Reported measurements

composition, source, positron lifetime [ps]
Be (P63/mmc), experimental, 137